Take the band gap of holmium niobate (HoNbO4) to be approximately 4.93 eV.

Cu3HoS3 has a band gap of around 1.65 eV.

The valence and conduction bands of HoFe0.5Cr0.5O3 are separated by 1.94 eV.

Holmium hexaboride (HoB6) has no band gap: it is a metal.